| Compound | Eg (eV) |
|---|---|
| EuCu2SiS4 | 2.36 |
| calcium sulfide | 4.4 |
| Zn3GaInS6 | 3.26 |
| Pb14As6S23 | 1.38 |
| Ba3In2Cu2S2O5 | 1.77 |
| AgZnPS4 | 2.76 |
| zirconium monosulfide | 0 |
| Zn3In2S6 | 2.81 |
| CuIr2S4 | 0.15 |
| gadolinium sulfofluoride (GdSF) | 2.53 |